Reported measurements

compound & method & unit cell \\
\hline
NaCaVO4 (Cmcm) & experiment & a = 5.86 Å, b = 9.255 Å, c = 7.124 Å, 13.80 Å³ per atom \\